The band gap of PuPd3 is 0 eV, as it is metallic. Pd4Se is a metallic conductor, and has no band gap. LaPd2Sb2 is a metallic conductor, and has no band gap. ErPdSb is known to have a band gap of around 0.28 eV.